What is the band gap of LaFe₂As₂? It has none, as it is a metal.

La₃Se₄ has a band gap of 0 eV. It is a metal.

E_g(La₂MnNiO₆) = 1.4 eV.

LaTl₃ has a band gap of 0 eV. It is a metal.